Bandgap
- CsOs₂O₆: 0 eV
- CsNbWO₆: 3.5 eV
- Cs₂Te: 3.3 eV
- CsNiI₃: 1.47 eV
- CsMg0.25W1.75O6: 3.5 eV
- CsPbBr0.3Cl2.7: 2.86 eV